NiCo2S4 is a metal, with no band gap. YbNi4As2 is a metal (E_g = 0 eV).